Values from experiment

[measured] ZrN (Fm-3m): Frequency of the lower (transverse) acoustic peak in the density-of-states-like Raman spectrum of ZrN compressed to 27 GPa, up from 179 cm-1 at 0.2 GPa (no pressure medium): value = 196 cm-1
[measured] NaCl (Fm-3m, 4.2 K): Frequency of the second lowest (a weak line) of five far-infrared resonant modes assigned to F-F pairs in NaCl with 1.8 mol% of Cl replaced by F, at 4.2 K (an absolute frequency, not a shift): value = 38 cm-1
[measured] BaTiO3 (Amm2, film, 295 K): Room-temperature frequency of the E(1TO) soft mode in a (001) BaTiO3/SrTiO3 superlattice with equally thick layers and a period of 64 Å (about 8 Ba then 8 Sr planes); it is up from 115 cm-1 at a period of 136 Å: value = 124 cm-1
[measured] Si (Fd-3m, diamond cubic): phonon deformation potential q/(2 omega0): shift of doubly-degenerate optical modes per unit [100] uniaxial strain: value = -601 cm-1
[measured] Sb2Te3 (R-3m, powder): Frequency of the Eg(2) Raman mode with 30% of the Sb replaced by Bi (Bi0.6Sb1.4Te3), down from a literature value of 114.2 cm-1 in pure Sb2Te3: value = 107.8 cm-1
[measured] GaAs (F-43m, film): Frequency of the AlAs-like optical phonon that appears above the GaAs-like band in Al0.12Ga0.88As, i.e. GaAs with 12% of Ga replaced by Al; Raman peak from a (001) layer, seen alongside the GaAs-like LO mode (the frequency itself, not a shift): value = 370 cm-1
[measured] RuO2 (P42/mnm, nanostructure): Position of the new Raman peak, assigned to W-O-Ru bridges, that appears when W replaces one Ru in six in rutile RuO2 nanoparticles, while the rutile B2g mode at 706 cm-1 weakens: value = 771 cm-1
[measured] Bi (R-3m, 295 K): Raman frequency of the host-like Bi-Bi Eg mode with 5% of the Bi replaced by Sb, at room temperature: value = 71.709 cm-1
[measured] Al2O3 (R-3c): Trigonal crystal-field parameter v that splits the t2g ground level of dilute Ru3+ (4d5, strong-field case) in corundum, derived from electron spin resonance; positive, in the same sign convention as for Co2+ and V3+ in corundum. It is a splitting within the dopant's d levels, not a change of the band gap: value = 850 cm-1
[measured] Ga2O3 (R-3c, film): Frequency of the upper A2u infrared TO phonon of corundum Ga2O3 with 26% of Ga replaced by Al; up from 545.0 cm-1 with no Al: value = 556.5 cm-1
[measured] YInO3 (P63cm, powder, 285 K): Axial zero-field splitting D (single-ion magnetic anisotropy) of the high-spin S = 5/2 Fe3+ dopant replacing 10% of In in hexagonal YInO3, at 285 K; H = D[Sz^2 - S(S+1)/3], so negative D means an easy axis with mS = +-5/2 lowest: value = -1.052 cm-1
[measured] Mg2Si (Fm-3m, 295 K): Frequency of the Raman-active F2g phonon of Mg2Si with 0.96 at% Sb (taken to replace Si, not Mg) at room temperature, down from 258.7 cm-1 in the undoped crystal: value = 256.2 cm-1